Table 5. Bandgap of some solids
Material	Eg (eV)
Ba3(VO4)2	3.8
Te2V2O9	2.0
tetravanadium heptoxide (V4O7)	0.15
manganese(II) pyrovanadate	1.75
strontium orthovanadate (Sr3V2O8)	3.75
V3B2	0
MoVC	0
LaVSb3	0
GaV4Se8	0.17
ScV0.6P0.4O4	3.2